barium bismuth niobate (BaBi2Nb2O9)
Forbidden gap: 3.3 eV

magnesium metaniobate (MgNb2O6)
Forbidden gap: 4.2 eV